For InPt3, the band gap is zero.

PtSbS is a metal, with no band gap.

The band gap is 3.7 eV in Pr2TeO6, against 2.6 eV in PrSF.